Lu₃NbO₇ (Eg = 3.8 eV) is a wide-gap material. The conduction band of lutetium sesquisulfide lies 3.18 eV above its valence band. What is the gap of LuRuB₂? It has none, as it is a metal. LuIn₃ has a gap of 0 eV. It is a metal. Lutetium oxyorthosilicate (Lu₂SiO₅) is an insulator whose gap is around 6.6 eV. The accepted value for the gap of lutetium pyrosilicate (Lu₂Si₂O₇) is around 7.15 eV. LuRhO₃ is a semiconductor. Its gap is 2.2 eV. Lu₂O₂Bi is a metal, with no gap. For AgLu, the gap is zero. Lutetium manganite (LuMnO₃) is known to have a gap of 1.1 eV.